| Crystal | Band gap (eV) |
|---|---|
| CsZnErSe3 | 2.63 |
| Pb4SeBr6 | 1.6 |
| EuSe | 1.8 |
| GaV4Se8 | 0.17 |
| CdTl2SnSe4 | 1.39 |
| KCeSe4 | 1.59 |